Take the band gap of La3TaO7 to be about 4.6 eV.

Zn3Ta2O8 is characterized by a band gap of about 4.5 eV.